Laboratory data

H11PbC6Br3N2 (P212121, 273 K) | experimental | unit cell a = 8.213 Å, b = 9.772 Å, c = 15.434 Å, 13.46 Å³ per atom
Bi2SiO5 (Cc, powder, monoclinic ferroelectric) | experimental | unit cell a = 15.119 Å, b = 5.444 Å, c = 5.289 Å
C3H6N5Cl (P-1, 293 K) | experimental | unit cell 10.36 Å³ per atom
SrIr2B2 (Fddd) | experimental | unit cell b = 9.404 Å